Band gap
- InGaS₃: 2.73 eV
- Pb₃Sb₈S₁₅: 1.6 eV
- Cu0.735Ga0.71Ge0.285S2: 2.11 eV
- Sr₂ZnSn₂OS₆: 3.52 eV
- antimony trisulfide (Sb₂S₃): 1.7 eV
- Re₆S₈Br₂: 1.7 eV